CeNiAsO is a metal (E_g = 0 eV).

Cu0.75Ni0.25 is a metal (E_g = 0 eV).

The valence and conduction bands of Ta2NiS5 are separated by 0.27 eV.

BiNiO3 is a semiconductor whose band gap is about 1.1 eV.